EuCuAs
Gap: 0 eV

Cu3Sn
Gap: 0 eV

Cu2PbO2
Gap: 1.7 eV

CuTe2I
Gap: 1.2 eV